The accepted value for the bandgap of LiYF₄ is around 10.3 eV.

LiSn is a metal, with no bandgap.

Li has a bandgap of 0 eV. It is a metal.

Another example is Li₂ZnSnS₄, with a bandgap of approximately 2.87 eV.